LuNi4P2
Bandgap: 0 eV

LuGa3
Bandgap: 0 eV